Li6PS5Cl
Gap: 3.88 eV

CsPb2Cl1.77Br3.23
Gap: 3.91 eV

CsNiCl3
Gap: 3.51 eV

CsTl0.9Cl3
Gap: 2.5 eV